{"formula": "Cu (Fm-3m): Slope of the cubic lattice constant of fcc Cu with substitutional Al content (Vegard coefficient), from a straight-line fit to the measurements of Tomokiyo et al.; positive means the lattice expands", "source": "experimental", "value [Å per at.% Al]": 0.0027}